CsCdTmTe3 ($E_g$ = 2.01 eV) is a semiconductor.

Consider TmVO4, which has a band gap of 3.7 eV.

With a band gap of approximately 2.43 eV, Tm2S3 is a semiconductor.

It takes about 3.29 eV to lift an electron across the band gap of TmCrO3.

Tm has no band gap: it is a metal.

$E_g$(TmTe) = 0.3 eV.

Tl3NbS4 has a band gap of 2.58 eV.

TlInTe2 ($E_g$ = 0.86 eV) is a semiconductor.

For Tl5Te3, the band gap is zero.

Nb3Tl has no band gap: it is a metal.